What is the forbidden gap of USb? It has none, as it is a metal. UIr is a metal ($E_g$ = 0 eV). What is the forbidden gap of UAsTe? It has none, as it is a metal. UPd2Al3 has no forbidden gap: it is a metal.